It takes about 1.2 eV to lift an electron across the energy gap of CsHfCuSe3.

EuCuBi is a metallic conductor, and has no energy gap.

The valence and conduction bands of Cu2ZnGeS4 (orthorhombic) are separated by approximately 2.1 eV.

Nb8Cu2O21 and CuGa0.95In0.05S2 have energy gaps of 1.65 and 2.41 eV, respectively.

CeInCu2 has an energy gap of 0 eV. It is a metal.